Another example is cadmium pyrotantalate (Cd2Ta2O7), with an energy gap of 3.35 eV.

Samarium oxide chloride's energy gap is 4.74 eV.

RbCdCO3F has a wider energy gap (5.35 eV) than TbMn2O5 (1.4 eV).

Ca3SiO is known to have an energy gap of about 0.87 eV.

Ti0.995V0.005O2 has an energy gap of 3.21 eV.

It takes 2.58 eV to lift an electron across the energy gap of YCuOSe.

The energy gap of SrIrO3 is 0 eV, as it is metallic.

Consider RbH3(SeO3)2, which has an energy gap of 4.84 eV.

For Fe1.4Ga0.6O3, $E_g$ = 2.46 eV.